Mo₂GaC has no band gap: it is a metal.

Yttrium hypocarbide is a metallic conductor, and has no band gap.

It takes around 2.52 eV to lift an electron across the band gap of C₃₀H₃₈N₂O₂S₂.

The band gap in C₁₈H₁₀Cl₂O₂S₂ amounts to about 2.08 eV.

What is the band gap of RbPbCO₃F? It is 4.1 eV.

C (diamond) ($E_g$ = 5.47 eV) is an insulator.